Values from experiment

[lab-measured] Sm3F4S2 (I4/mmm): unit cell = c = 19.36 Å
[lab-measured] TbH8C6N2O9 (C2/c, 293 K): unit cell = 10.11 Å³ per atom
[lab-measured] NaFeF3 (Cmcm): unit cell = a = 3.138 Å, b = 10.209 Å, c = 7.459 Å
[lab-measured] Rb3CuO2 (P21/c): unit cell = 23.79 Å³ per atom